Experiment gives CrSBr (Pmmn, film, 1 layer, micro-photoluminescence, 4 K) an optical gap of 1.33 eV.

Experiment gives Sr3.996Eu0.004Al14O25 (Pmma, host absorption edge in VUV luminescence excitation, 4 K) an optical gap of 6.3 eV.